The bandgap is 0 eV for YCo2 and 0.35 eV for CoAs2.